| compound | Knoop hardness [GPa], measured |
|---|---|
| Al2O3 (R-3c, load 9.81 N) | 13 |
| PbCl2 (Pnma, load 1.96 N) | 0.3 |
| ZnS (F-43m) | 1.8 |